Table 2. Band gap of some solids
Material	E_g (eV)
BAs	1.82
YRuB₂	0
BaB₂O₄	6.2
CrB	0
MgB₇	1.9
OsB₂	0